CsBa2SnS4Cl is characterized by a bandgap of 2.6 eV. Ba2ZnS3 possesses a bandgap of approximately 3.18 eV. For barium zirconium trisulfide, Eg = 1.81 eV. Eg(barium bismuth titanate) = 3.3 eV.